Eg(Nd2Sn2O7) = 3.5 eV. AgNbO3 has a 2.8 eV band gap. Nb2SnC is metallic, so its band gap is 0 eV. Take the band gap of ScNb(PbO3)2 to be around 3.2 eV. Nb3Pb has no band gap: it is a metal. Take the band gap of Nb3Cl8 to be approximately 1.12 eV. What is the band gap of Nb3Rh? It has none, as it is a metal. Nb3Be has no band gap: it is a metal. Eg(Rb7NbAs4) = 1.8 eV. How wide is the band gap in CsNdNb2O7? It's about 3.64 eV.